Table 4. Energy gap of some solids
Material	$E_g$ (eV)
MgCu₂O₃	1.0
gadolinium copper oxide (Gd₂CuO₄)	1.41
Cu1.10Ga1.09Ge0.91S4	2.49
cuprous chloride (CuCl)	3.4